Experimental results

Ba3PbO (Imma, 100 K) was studied experimentally, and its unit cell equals a = 7.693 Å, b = 10.88 Å, c = 7.693 Å.
As measured, Ba3Ge16Rh4 (I4/mmm, 293 K) is found to have a unit cell of a = 6.564 Å, c = 22.037 Å, 20.64 Å³ per atom.
As measured, TaTiNb (Im-3m) is found to have a unit cell of a = 3.297 Å.
InH10C2SeN2O3F3 (P21/c, 293 K) was studied experimentally, and its unit cell equals 9.91 Å³ per atom.
AgC3N3O (Pbca, 296 K) was studied experimentally, and its unit cell equals a = 7.986 Å, b = 11.546 Å, c = 10.306 Å, 14.85 Å³ per atom.
As measured, Tb8CrTe13Cl (Cmc21, 153 K) is found to have a unit cell of a = 4.17 Å, b = 26.349 Å, c = 23.609 Å, 28.20 Å³ per atom.
C16H16N2O2 (P21/c, 150 K) was studied experimentally, and its unit cell equals a = 6.499 Å, b = 16.459 Å, c = 7.179 Å.
CsCr5S8 (C2/m) was studied experimentally, and its unit cell equals 18.73 Å³ per atom.
Ba(GdTe2)2 (Pnma, 153 K) was studied experimentally, and its unit cell equals a = 13.692 Å, b = 4.482 Å, c = 16.26 Å.
As measured, Ta3AlC2 (P63/mmc, 293 K) is found to have a unit cell of a = 3.09 Å, c = 19.135 Å, 13.18 Å³ per atom.
La2C2N4O (C2/c) was studied experimentally, and its unit cell equals a = 13.53 Å, b = 6.25 Å, c = 6.102 Å.
As measured, C12H12CrO6 (R3, 293 K) is found to have a unit cell of a = 12.698 Å, c = 6.858 Å, 10.30 Å³ per atom.
As measured, KBO2 (R-3c) is found to have a unit cell of a = 12.76 Å, c = 7.34 Å, 14.37 Å³ per atom.
FeGa2.868Al0.132 (P42/mnm) was studied experimentally, and its unit cell equals a = 6.267 Å, c = 6.559 Å.
As measured, Zr5P7Pd9 (Amm2) is found to have a unit cell of a = 3.815 Å, b = 26.319 Å, c = 6.511 Å, 15.57 Å³ per atom.
MgNi3B2 (P6422) was studied experimentally, and its unit cell equals a = 4.88 Å, c = 8.787 Å.